Y2Ni7
Forbidden gap: 0 eV

K(NiS)2
Forbidden gap: 0 eV

La2Ni2In
Forbidden gap: 0 eV

YNMO
Forbidden gap: 1.68 eV

LaNi2P2
Forbidden gap: 0 eV

LaNiSi
Forbidden gap: 0 eV